Table 2. Band gap of some solids
Material	E_g (eV)
BaAu2S2	2.49
Li2In2GeS6	3.45
CuLa3GeS7	2.57
Cu2WS4	2.1
EuS	1.65
CsCu5S3	1.41
CuHgSCl	1.52
YS	0
Ho3GaS6	3.03
ZnHg3S2Cl4	2.65